ytterbium dirhodium disilicide (YbRh2Si2)
Band gap: 0 eV

CeNiSi2
Band gap: 0 eV